The conduction band of Bi2O2(BO2(OH)) lies approximately 2.85 eV above its valence band.

Zn0.24Ga0.76N0.76O0.24 possesses an energy gap of around 2.78 eV.

With an energy gap of 3.24 eV, Bi2O2(OH)(NO3) is a wide-gap material.

GdNbO4 is a wide-gap material whose energy gap is approximately 4.93 eV.

Sr0.95Ti0.995Cu0.005O3 is a wide-gap material whose energy gap is 3.3 eV.

AgScO2 possesses an energy gap of 3.8 eV.